How wide is the bandgap in Cr2O3? It's 3.4 eV.

With a bandgap of around 3.82 eV, SrLa4Ti4O15 is a wide-gap material.

BaO3Os is a metal, with no bandgap.

How wide is the bandgap in CaBi4Ti4O15? It's about 3.36 eV.

For GaTaO4, the bandgap is 4.61 eV.

For La3SnGa5O14, E_g = 4.6 eV.

Another example is Er2Ti2S2O5, with a bandgap of around 1.94 eV.

Li3VO4 is a wide-gap material whose bandgap is 3.87 eV.

VO2 has a 0.65 eV bandgap.

Na3C3N3O3 is an insulator whose bandgap is 5.06 eV.